Experiment gives CoAl2O4 (Fd-3m, polycrystal, 93% dense, load 10 N) a Vickers hardness of 15.9 GPa.
Experiments find that WC (P-6m2) has a Vickers hardness of 30 GPa.
Experiment gives V3.04Ge0.96 (Pm-3n) a Vickers hardness of 7.9 GPa.
Experiment gives Pd0.99Cu0.02Se1.99 (C2/c, load 0.049 N) a Vickers hardness of 5.39 GPa.
Experiment gives Zn2SiO4 (R-3, load 10 N) a Vickers hardness of 6.6 GPa.
Experiments find that Cr23C6 (Fm-3m, polycrystal, load 9.81 N) has a Vickers hardness of 14.1 GPa.
Experiments find that TaB2 (P6/mmm, load 0.29 N) has a Vickers hardness of 24.5 GPa.
Experiment gives NbN (Fm-3m) a Vickers hardness of 13.3 GPa.
Experiment gives Cr5B3 (I4/mcm, load 0.49 N) a Vickers hardness of 14.9 GPa.
Experiments find that As4S5 (P21/m, load 0.078 N) has a Vickers hardness of 0.647 GPa.
Experiments find that NiSb2 (Pnnm, load 0.049 N) has a Vickers hardness of 5.03 GPa.
Experiment gives Mg (P63/mmc, polycrystal) a Vickers hardness of 0.254 GPa.